Sr2Sb2Se3O2 has a 1.72 eV gap.

Tl3SbS3 is characterized by a gap of 1.8 eV.

NiMnSb is a metal (E_g = 0 eV).

Take the gap of Cs3Bi1.2Sb0.8Br9 to be approximately 2.47 eV.

Chromium monoantimonide is a metal, with no gap.

For cobalt diantimonide, E_g = 0.17 eV.